Gap
- La2Ti2O7: 3.8 eV
- LaPt2B2C: 0 eV
- La5Rh4: 0 eV
- La4Se3O4: 1.89 eV
- Fe2Ge2La: 0 eV
- LaSi2: 0 eV